The valence and conduction bands of TlPb2Br0.5I4.5 are separated by 2.39 eV.

In0.75Tl0.25 is a metal, with no band gap.

Thallous iodide (TlI) has a wider band gap (2.8 eV) than HgTlS2 (1.28 eV).